The band gap is 0 eV for SbAs, 0.7 eV for GaSb, 2.34 eV for Cs2Sb2Sn3S10, 2.83 eV for BiSnSbO6, 1.65 eV for CsHgSbSe3, 0 eV for BaRu4Sb12, 0 eV for Na(FeSb3)4, 0 eV for Cu2Sb, 0.98 eV for IrSb2 and 4.8 eV for ScNbO4.